The conduction band of indium(II) telluride (InTe) lies 0.22 eV above its valence band. For Hg5In2Te8, the bandgap is approximately 0.7 eV. The bandgap of La2Ni2In is 0 eV, as it is metallic. BaCu3InS4 has a bandgap of approximately 2.02 eV. CuIn5S8 exhibits a bandgap of about 1.3 eV. For Zn2InGaO5, the bandgap is 3.23 eV.